Experimental results

TiC (Fm-3m) by measurement -> elastic constant C44 175 GPa
BeO (P63mc) by measurement -> elastic constant C44 145 GPa
Ne (Fm-3m, 24.3 K) by measurement -> elastic constant C44 0.595 GPa
CH4N2S (Pnma, 293 K) by measurement -> elastic constant C44 2.22 GPa
CsCaF3 (Pm-3m) by measurement -> elastic constant C44 25.5 GPa
NaClO3 (P213, 77 K) by measurement -> elastic constant C44 13.2 GPa
RbCl (Fm-3m) by measurement -> elastic constant C44 4.68 GPa
CaF2 (Fm-3m, 300 K) by measurement -> elastic constant C44 33.83 GPa
CaO (Fm-3m) by measurement -> elastic constant C44 80 GPa
NbO2 (I41/a, 295 K) by measurement -> elastic constant C44 94 GPa
NaBr (Fm-3m, 4.2 K) by measurement -> elastic constant C44 10.7 GPa
TlCdF3 (Pm-3m) by measurement -> elastic constant C44 17.7 GPa
MgO (Fm-3m) by measurement -> elastic constant C44 156.1 GPa
Gd (P63/mmc, 295 K) by measurement -> elastic constant C44 20.75 GPa
Pt (Fm-3m, 300 K) by measurement -> elastic constant C44 73.4 GPa
CaWO4 (I41/a, 300 K) by measurement -> elastic constant C44 33.61 GPa